lanthanum rhodium oxide
Band-gap energy: 1.6 eV

Rh₂O₃ (I)
Band-gap energy: 1.4 eV

LuRh₂
Band-gap energy: 0 eV

Sr₃B₆Rh₈
Band-gap energy: 0 eV

UAlRh
Band-gap energy: 0 eV

Ta₃Rh
Band-gap energy: 0 eV